Consider CuBr, which has a band gap of about 2.99 eV. Pb2.8SBr1.8I1.9 is a semiconductor with a band gap of 2.29 eV. CsPbBr2.4Cl0.6 has a wider band gap (2.41 eV) than Cs₂TeBr₆ (2.2 eV). How wide is the band gap in AgBr? It's 2.6 eV. Te₂Br has a 0.6 eV band gap.